composition	value (experimental) [at.% Mo]
CrB (Cmcm): Maximum solid solubility of Mo in orthorhombic CrB in equilibrium at 1400 °C, from the measured Mo-Cr-B isothermal section (in at.% Mo, which the source elsewhere counts over all atoms including boron; a solubility limit, not a mixing enthalpy)	40